| Material | Bandgap (eV) |
|---|---|
| CsNiI3 | 1.47 |
| C24H56BiI9N4 | 1.58 |
| BiOBr0.625I0.375 | 1.84 |
| potassium iodide (KI) | 6.2 |